The band gap of InP is 1.35 eV.

E_g(In0.8Ga1.2HgSe4) = 1.89 eV.